| Material | Eg (eV) |
|---|---|
| Rb₂MnP₂Se₆ | 2.41 |
| Cd₃P₂ | 0.55 |
| GaInP₂ | 1.9 |
| RhP | 0 |
| InAs0.66P0.34 | 0.7 |
| Li₃PO₄ | 8.0 |
| CaPt₃P | 0 |
| Cs₆Sn₂Se₄(PSe₅)₂ | 2.09 |
| Ga0.2In0.8P | 1.54 |
| SiP₂ | 2.0 |